Take the band gap of Cu2GeS2.4Se0.6 to be approximately 1.57 eV.

What is the band gap of Cu3YTe3? It is 0.72 eV.

For CuInSnSe4, the band gap is 0.71 eV.

CuPb13Sb7S24 ($E_g$ = 1.44 eV) is a semiconductor.

What is the band gap of Cu0.75Ni0.25? It has none, as it is a metal.

SnCu5 has a band gap of 0 eV. It is a metal.

Cu0.68Ga0.64Ge0.35S2 is a semiconductor with a band gap of 2.3 eV.

The band gap of CaCuO2 (1.5 eV) is narrower than that of Eu2CuO4 (1.7 eV).

The valence and conduction bands of CuI are separated by approximately 3.0 eV.